Band gap
- LaNiC2: 0 eV
- Ni0.3333TiS2: 0 eV
- CeNi2: 0 eV
- Sn0.97Ni0.03O2: 3.76 eV